Reported measurements

According to lab measurements, Ta4MnS8 (P63/mmc, 77 K) has a unit cell of a = 6.6 Å.
According to lab measurements, Ce2Mn3Cu9As7 (P-6, 173 K) has a unit cell of a = 9.92 Å, c = 3.99 Å, 16.2 Å³ per atom.
According to lab measurements, K2VPO6 (P21/c, 296 K) has a unit cell of 16.2 Å³ per atom.
According to lab measurements, SeBr (P21/c) has a unit cell of 32.4 Å³ per atom.
In the laboratory, Sr3Sc2O5Cl2 (I4/mmm, powder) shows a unit cell of a = 4.11 Å, c = 23.58 Å.
According to lab measurements, NdCrS2O (C2/m) has a unit cell of 16.5 Å³ per atom.
According to lab measurements, CsHoS2 (P63/mmc) has a unit cell of c = 15.99 Å.
According to lab measurements, Pd0.473Cu0.527 (Fm-3m, 295 K) has a unit cell of a = 3.76 Å.